Measured properties

- Ba4NbIr3O12 (R-3m, powder, 12L hexagonal quadruple perovskite, hexagonal setting, 300 K): unit cell (experimental) a = 5.76 Å, c = 28.7 Å
- Ti0.75Hf0.25 (P63/mmc): unit cell (experimental) a = 3.04 Å, c = 4.8 Å